TlErP2Se6 has an energy gap of 2.13 eV. V3PN is a metal ($E_g$ = 0 eV). Consider BaTi(PO4)2, which has an energy gap of around 3.8 eV. For Rb3AuP2Se8, the energy gap is around 2.22 eV.